Bandgap
- Gd2InSbO7: 2.9 eV
- Ga2O3 (β): 4.85 eV